composition & method & value [Å per at.% Al] \\
\hline
Cu (Fm-3m): Slope of the cubic lattice constant of fcc Cu with substitutional Al content (Vegard coefficient), from a straight-line fit to the measurements of Cain et al.; positive means the lattice expands & experiment & 0.0026 \\